Measured properties

compound, source, thermal conductivity [W/(m K)]
"YVO4 (I41/amd, in the basal plane, 295 K)", experimental, 8.9
"CdSiP2 (I-42d, 295 K)", experimental, 13.6
"SrCaF4 (Fm-3m, 295 K)", experimental, 3.38
"TlAgTe (Pnma, 300 K)", experimental, 0.44
"CsI (Pm-3m, 300 K)", experimental, 1.1
"Ga2O3 (C2/m, along b, 295 K)", experimental, 22.5
"CuCrS2 (R3m, polycrystal, subtracted, 295 K)", experimental, 1.1
"SiC (P63mc, 4-layer polytype, in the basal plane, 295 K)", experimental, 471
"NaY0.99Er0.01W2O8 (I-4, along c, 295 K)", experimental, 1.62
"NbFeSb (F-43m, polycrystal, 295 K)", experimental, 14
"CoSbS (Pbca, polycrystal, 98% dense, 300 K)", experimental, 7.86
"Ag8SiS6 (Pna21, polycrystal, 303 K)", experimental, 0.28
"BaSi2 (Pnma, polycrystal, 295 K)", experimental, 1.38
"BaAg2SnSe4 (I222, 300 K)", experimental, 0.5
"NaAgGa6Te10 (R32, 95% dense, 298 K)", experimental, 0.25
"LiYF4 (I41/a, in the basal plane, 300 K)", experimental, 5.3